Bi2OS2 has a 0.99 eV band gap. Going from CaFeSeO (Pnma) to CeO2, the band gap rises from 1.83 eV to 3.2 eV. Sr2YTaO6 ($E_g$ = 4.7 eV) is a wide-gap material.